Measured properties

Measurements on Bi0.90Sb0.10 (R-3m, 15 K) yield a unit cell of a = 4.526 Å, c = 11.797 Å.
By experiment, one obtains for MnRuAs (P-62m) a unit cell of a = 6.518 Å, c = 3.619 Å.